What is the band gap of Cd0.2945Hg0.7055Te? It is around 0.22 eV. BaHgSe2 has a 1.56 eV band gap. Hg3Zr is metallic, so its band gap is 0 eV. The band gap in Tl2Hg3Se4 amounts to about 1.57 eV. HgMg has a band gap of 0 eV. It is a metal. Hg3Bi2S2Cl8 ($E_g$ = 3.26 eV) is a wide-gap material. Cs2HgSe2(H2O)2 is a semiconductor whose band gap is 2.4 eV. CaHg3 is a metal ($E_g$ = 0 eV). The band gap of Hg3S2I2 (2.25 eV) is narrower than that of mercury thiogallate (2.84 eV).